Values from experiment

Task: give the experimental result for Cd (P63/mmc, in the basal plane, 253 to 293 K).
Answer: linear thermal expansion coefficient 19.1 10⁻⁶/K

Q: What linear thermal expansion coefficient has been measured for TiPbO3 (P4mm, 298 to 763 K)?
A: -6.63 10⁻⁶/K.

Q: What linear thermal expansion coefficient has been measured for Na2Ni2TeO6 (P63/mcm, powder, hexagonal layered, honeycomb Ni/Te oxide layers, along c, 300 to 725 K)?
A: 38.58 10⁻⁶/K.

Task: give the experimental result for Nb2AlC (P63/mmc, powder, along c, 298 to 1073 K).
Answer: linear thermal expansion coefficient 6.8 10⁻⁶/K

Task: give the experimental result for Co0.9Ni0.1Zr2 (I4/mcm, along c, 303 to 573 K).
Answer: linear thermal expansion coefficient -14 10⁻⁶/K

Task: give the experimental result for NaI (Fm-3m, 300 K).
Answer: linear thermal expansion coefficient 45.5 10⁻⁶/K

Task: give the experimental result for ErVO4 (I41/amd, 300 to 395 K).
Answer: linear thermal expansion coefficient 4.67 10⁻⁶/K

Q: What linear thermal expansion coefficient has been measured for AlN (P63mc, along c, at 300 K)?
A: 2.23 10⁻⁶/K.

Task: give the experimental result for Ti0.83Nb0.17 (Cmcm, orthorhombic alpha'' martensite, along a, 323 to 588 K).
Answer: linear thermal expansion coefficient 81.4 10⁻⁶/K

Q: What linear thermal expansion coefficient has been measured for PbTi0.9V0.1O3 (P4mm, 298 to 823 K)?
A: -12.5 10⁻⁶/K.

Task: give the experimental result for Zr2Co0.456Ni0.544 (I4/mcm, in the basal plane, 303 to 573 K).
Answer: linear thermal expansion coefficient 15.1 10⁻⁶/K

Task: give the experimental result for NbB2 (P6/mmm, powder, along c, 300 K).
Answer: linear thermal expansion coefficient 8.5 10⁻⁶/K